Reported measurements

WS2 (P63/mmc, film, 1 layer): Redshift of the A exciton photoluminescence peak of monolayer WS2 per 1% of biaxial in-plane tensile strain (±61; positive means the exciton energy falls under tension) by measurement -> value 120 meV per % strain